formula	band gap (experimental) [eV]
CuGaTe2 (I-42d, film, optical absorption)	1.2
Ba1.812H2.618Br (P-3m1, diffuse reflectance)	3.1
NiI2 (R-3m, photocurrent spectroscopy, 7 K)	1.6
RhP2 (P21/c, one-figure value compiled from Landolt-Börnstein, 298 K)	1.0
ScCuS2 (P3m1, powder, diffuse reflection spectroscopy)	2.0
La2TiZnO6 (P21/c, powder, diffuse reflectance)	3.9
GeSe (Pnma, room-temperature absorption)	1.1
BaLi2GeS4 (I-42m, powder)	3.7
Sb2Se1.76S1.24 (Pnma, nanostructure, room-temperature UV-vis-NIR absorption)	1.3
Ti0.98Mg0.02O2 (I41/amd, nanostructure, diffuse reflectance)	3.2
Cs2Sn2IBr5 (Pm-3m, diffuse reflectance)	1.7
PrMnO3 (Pnma, perovskite, pump-probe reflectance action spectrum, 30 K)	1.0
Zn0.95Mg0.05O (P63mc, diffuse reflectance)	3.3
InGa4N5 (P63mc, 45 nm, band-edge photoluminescence peak)	2.7
Ta2NiS5 (Cmcm, orthorhombic layered Cmcm, infrared spectroscopy)	0.3
GaP (F-43m, zinc blende, 10 K)	2.3
SiC (P63mc, surface, 4H, scanning tunnelling spectroscopy)	3.2
Al0.144Ga0.856N (P63mc, wurtzite (hexagonal), spectroscopic transmittance/reflectance)	3.6
SrTi0.99Sc0.01O3 (Pm-3m, film, soft-X-ray spectroscopy of the valence and conduction band edges)	3.5
BaPS3 (P21/c, powder, UV-vis diffuse reflectance, 295 K)	4.3
LaSF (P4/nmm, optical absorption edge)	2.8
GaAs0.955N0.045 (F-43m, Fourier transform absorption spectroscopy, 300 K)	1.0
CrSb2 (Pnnm, orthorhombic marcasite, electrical resistivity)	0.1
W0.99Bi0.01O3 (P21/c, nanostructure, UV-visible spectra)	2.5